Laboratory data

In the laboratory, BaClF (P4/nmm) shows a unit cell of a = 4.416 Å, c = 7.248 Å, 23.56 Å³ per atom.

According to lab measurements, HoPt2 (Fd-3m, powder) has a unit cell of a = 7.591 Å.

According to lab measurements, C3H9O7N4Cl (P-1, 100 K) has a unit cell of 9.92 Å³ per atom.

According to lab measurements, C3HCl2 (P21/c, 150 K) has a unit cell of 15.63 Å³ per atom.

In the laboratory, Sr2BN2F (Pnma) shows a unit cell of a = 9.891 Å, b = 3.904 Å, c = 10.193 Å, 16.40 Å³ per atom.

In the laboratory, C4H4ON3F (P21/c, 150 K) shows a unit cell of 9.46 Å³ per atom.

According to lab measurements, LaAl20Cr2 (Fd-3m, 293 K) has a unit cell of a = 14.552 Å, 16.75 Å³ per atom.

In the laboratory, LiAl0.3Zn0.7 (Fd-3m) shows a unit cell of a = 6.259 Å.

According to lab measurements, K2H3CO4F (P21/m, 173 K) has a unit cell of 12.69 Å³ per atom.

In the laboratory, HfHg3Se2Cl6 (P21/c) shows a unit cell of 27.10 Å³ per atom.

In the laboratory, Zn0.05Cd0.95S (P63mc) shows a unit cell of a = 4.127 Å, c = 6.69 Å.

According to lab measurements, Sr2NiO3F (I4/mmm, 4 K) has a unit cell of a = 3.771 Å, c = 13.062 Å.

According to lab measurements, NaSn2As2 (R-3m, powder, trigonal layered, SnAs bilayers, hexagonal setting) has a unit cell of a = 4.004 Å, c = 27.594 Å.

In the laboratory, Ba3Sn2As4 (P21/c) shows a unit cell of 32.65 Å³ per atom.

According to lab measurements, CdC5O2N3H6Cl3 (C2/c, 150 K) has a unit cell of 13.59 Å³ per atom.

According to lab measurements, ErZn5 (P63/mmc) has a unit cell of a = 8.847 Å, c = 9.177 Å, 17.28 Å³ per atom.

In the laboratory, Cu2As (P4/nmm) shows a unit cell of a = 3.788 Å, c = 5.942 Å.

In the laboratory, YbH2ClO2 (P21/m, 141 K) shows a unit cell of 11.44 Å³ per atom.

In the laboratory, CoCr0.5Dy0.075Fe1.425O4 (Fd-3m) shows a unit cell of a = 8.369 Å.

According to lab measurements, C10H9NO3S (P-1, 296 K) has a unit cell of 10.81 Å³ per atom.

In the laboratory, ThNF (R-3m) shows a unit cell of a = 4.009 Å, c = 20.229 Å.

In the laboratory, Y2O3 (Ia-3, 298 K) shows a unit cell of a = 10.643 Å, 15.07 Å³ per atom.

According to lab measurements, La2Sn5Rh3 (Ibam) has a unit cell of a = 10.764 Å, b = 12.912 Å, c = 6.365 Å, 22.12 Å³ per atom.

In the laboratory, Pu2Co (P-62m) shows a unit cell of a = 7.732 Å, c = 3.654 Å.